Bandgap
- RbMoO3(IO3): 3.1 eV
- SnB2O3F2: 5.1 eV
- Ge0.969Ga0.026Mo0.005O2: 4.6 eV
- La2MoO6: 3.65 eV